| Material | Bandgap (eV) |
|---|---|
| USb | 0 |
| Sb2Se1.5Te1.5 | 0.09 |
| Cu2.95SbSe4 | 0.29 |
| EuRu4Sb12 | 0 |
| SbI3 | 2.3 |
| Ce3Pt3Sb4 | 0.08 |